CuTeCl has a band gap of 1.4 eV.

Take the band gap of DyOCl to be around 5.72 eV.

Pr3WO6Cl3 is known to have a band gap of 3.34 eV.

Sr2CeIrO6 and Ce4Si3S12 have band gaps of 0.3 and 2.38 eV, respectively.

Ce2S3 is a semiconductor with a band gap of approximately 2.0 eV.

Take the band gap of CeOs4P12 to be around 0.3 eV.

CeRhIn5 has a band gap of 0 eV. It is a metal.

CeOs2 has a band gap of 0 eV. It is a metal.

What is the band gap of CeRu2Ge2? It has none, as it is a metal.